Values from experiment

Experiments find that Al1.01Co0.495Ni0.495 (Pm-3m, calorimetric) has a Debye temperature of 535 K.
Experiments find that Mo4Ga20Te (I4/m, powder, tetragonal Mo4Ga21 type, calorimetric) has a Debye temperature of 278 K.
Experiments find that Ti2.13Ni2Sn0.87 (P42/mnm, 97.7% dense, calorimetric) has a Debye temperature of 373 K.
Experiments find that Se (P3221, in the low-temperature limit) has a Debye temperature of 152 K.
Experiment gives Co0.3Ni0.4Rh0.3Zr2 (I4/mcm, calorimetric) a Debye temperature of 237 K.
Experiments find that SnO2 (P42/mnm, elastic) has a Debye temperature of 555 K.
Experiments find that Be2SiO4 (R-3, calorimetric) has a Debye temperature of 939 K.
Experiments find that SrGa0.6Al0.4Ge (P6/mmm, calorimetric) has a Debye temperature of 286 K.
Experiment gives ThAl2Pd5 (I4/mmm, calorimetric) a Debye temperature of 290 K.
Experiments find that TaFe1.23Te3 (P21/m, monoclinic layered TaFeTe3 type, calorimetric) has a Debye temperature of 189 K.
Experiments find that Hf2Te2P (R-3m, calorimetric) has a Debye temperature of 239 K.
Experiment gives NaAlSi2O6 (C2/c, elastic) a Debye temperature of 768 K.
Experiments find that TiC0.91 (Fm-3m, elastic) has a Debye temperature of 946 K.
Experiments find that Mo (Im-3m) has a Debye temperature of 423 K.
Experiments find that U (Cmcm) has a Debye temperature of 248 K.
Experiments find that CaPtAs (I41md, tetragonal noncentrosymmetric CaPtAs type, calorimetric) has a Debye temperature of 260 K.
Experiment gives LaNi2PGe (I4/mmm, calorimetric) a Debye temperature of 369 K.
Experiment gives Cr0.72Ru0.28 (Im-3m, disordered body-centred cubic, calorimetric) a Debye temperature of 485 K.